Values from experiment

composition	bulk modulus (measured) [GPa]
SrRuO3 (Pnma, powder, orthorhombic perovskite, 300 K)	192
CoZr2 (I4/mcm, tetragonal CuAl2-type, 303 K)	100
MgSO4 (Cmcm, powder)	64
PtO2 (Pa-3)	314
Fe2P (P-62m, powder)	165
LiFeAs (P4/nmm, powder)	57
InSb (F-43m, 0 K)	48
Ca5P3O12.025F0.975H0.025 (P63/m)	98